The band gap is 3.74 eV for Cs5Cu3Cl6I2, 8.7 eV for NaCl, 2.5 eV for Bi2YO4Cl and 2.88 eV for CsPbBrCl2.